Reported measurements

When GaSe0.34Te0.66 (P63/mmc, nanostructure, photoluminescence peak, 295 K) is measured, the band gap is 1.35 eV.